Eg(Ca2Sn) = 0.9 eV. The conduction band of Pb0.83Sn0.17Se lies 0.11 eV above its valence band. LiSn is a metallic conductor, and has no forbidden gap. Cs2SnAs2Se9 has a forbidden gap of around 1.45 eV. For Rb2SnBr5.5I0.5, Eg = 2.29 eV. What is the forbidden gap of CdSnSBr2? It is 2.72 eV.